Disodium molybdate (Na2MoO4) (Eg = 4.57 eV) is a wide-gap material. Li2HfTeO6 (Eg = 3.98 eV) is a wide-gap material.